The energy gap of AlRu is 0 eV, as it is metallic. Silver aluminum disulfide (AgAlS2) has a 3.13 eV energy gap. AlNb2 has an energy gap of 0 eV. It is a metal. Silver aluminium telluride's energy gap is about 2.27 eV.